For Sr4Sc2O6Ni2P2, the energy gap is zero. For Ca2V2O7, Eg = 2.67 eV. For BiTaO4, Eg = 2.7 eV. For UTeO, the energy gap is zero.